Values from experiment

- Bi2Rh3S2 (C2/m, low-temperature threefold monoclinic superstructure, calorimetric): Debye temperature (measured) 209 K
- Li2IrSi3 (P31c, calorimetric): Debye temperature (measured) 484 K
- CaMn2As2 (P-3m1, trigonal CaAl2Si2-type, calorimetric): Debye temperature (measured) 297 K
- Co2MnGa (Fm-3m, L21 full Heusler, calorimetric): Debye temperature (measured) 360 K
- Au0.65Pt0.35Te2 (P-3m1, doped, trigonal CdI2-type, calorimetric): Debye temperature (measured) 187 K
- La3Pt4 (R-3, with under 20% LaPt₂ impurity, from the heat capacity, on a polycrystal): Debye temperature (measured) 178 K
- EuIr2Si2 (I4/mmm, calorimetric): Debye temperature (measured) 270 K
- MnSi (P213, elastic): Debye temperature (measured) 660 K
- NaBi (P4/mmm, tetragonal, calorimetric): Debye temperature (measured) 140 K
- Nb3Mo (Im-3m, calorimetric): Debye temperature (measured) 305 K
- Nb0.15Ta0.85 (Im-3m, calorimetric): Debye temperature (measured) 255 K
- Nb7Fe3B8 (P6/mmm, ceramic, hexagonal Nb7Fe3B8 type, calorimetric): Debye temperature (measured) 688 K
- Sn (I41/amd, calorimetric): Debye temperature (measured) 199 K
- ZnFe2O4 (Fd-3m, elastic): Debye temperature (measured) 565.6 K
- Zr2Te2P (R-3m, calorimetric): Debye temperature (measured) 250 K
- TaPbSe2 (P-6m2, from the low-temperature heat capacity, on a single crystal): Debye temperature (measured) 161 K
- Lu2S3 (R-3c, calorimetric): Debye temperature (measured) 265 K
- Ta0.3Hf0.7 (Im-3m, calorimetric): Debye temperature (measured) 155 K
- Sn0.738In0.262Te (Fm-3m, calorimetric): Debye temperature (measured) 182.1 K
- SnTePbSe (Fm-3m, elastic): Debye temperature (measured) 180 K
- YRe2SiC (Cmcm, polycrystal, calorimetric): Debye temperature (measured) 347 K
- BaSnO3 (Pm-3m, polycrystal, 95% dense, elastic): Debye temperature (measured) 522 K
- BaIr2P2 (I4/mmm, ceramic, ThCr2Si2-type tetragonal, calorimetric): Debye temperature (measured) 292 K
- IrSn4 (P3121, calorimetric): Debye temperature (measured) 255 K